Fe2SiS4 is a semiconductor whose band gap is 1.54 eV. Ba2SnSe3F2 is a semiconductor whose band gap is about 2.49 eV. KCdCO3F's band gap is 5.11 eV. The conduction band of CF0.5 lies around 2.2 eV above its valence band.